Forbidden gap
- KAgCdS2: 1.92 eV
- KZn2BO3Br2: 5.93 eV